For cadmium(II) iodide (CdI₂), Eg = 3.5 eV. CdSnSCl₂ has a 2.87 eV band gap. Eg(Zn0.05Cd0.95S) = 2.48 eV. Take the band gap of Zn0.33Cd0.67Se to be 1.99 eV. CeCd₃P₃'s band gap is 0.75 eV. Take the band gap of CdIn₂Se₂S₂ to be 1.95 eV.